| Material | $E_g$ (eV) |
|---|---|
| AlSnBO4 | 3.73 |
| B2S3 | 3.7 |
| Fe5SiB2 | 0 |
| SiB3 | 2.0 |
| BS | 3.1 |
| Bi(BO2)3 | 4.55 |